Table 3. Bandgap of some solids
Material	E_g (eV)
UAlRh	0
AgAl0.2Ga0.8O2	2.31
Al0.9In1.1Se3	2.3
Al6Re	0